Band gap
- Pu₃S₄: 0.5 eV
- Ag₂ZnGeS₄: 2.5 eV
- Na₂SrSiS₄: 3.87 eV
- boron thiophosphate: 3.3 eV